| Material | Band gap (eV) |
|---|---|
| LuNi4P2 | 0 |
| NbP | 0 |
| TlSbP2S6 | 2.34 |
| EuMn2P2 | 0.68 |
| ZnSnP14 | 1.6 |
| As0.41P0.59 | 0.19 |